BaCoSO
Band gap: 1.3 eV

Ag₂BaGeSe₄
Band gap: 1.57 eV

BaMo₆Se₈
Band gap: 0 eV

BaHf0.176Zr0.824S3
Band gap: 1.88 eV